Sr₂GeGa₂S₆O's band gap is around 3.15 eV. The conduction band of RuSi0.5Ge0.5 lies 0.2 eV above its valence band.